How wide is the gap in C₁₈H₁₄N₂O₂S₂? It's approximately 2.46 eV.

The valence and conduction bands of C₂₈H₂₀F₄N₆ are separated by 0.81 eV.

NaH₄C₃N₃O₄ is an insulator whose gap is about 5.06 eV.

Disilver carbonate ($E_g$ = 2.5 eV) is a semiconductor.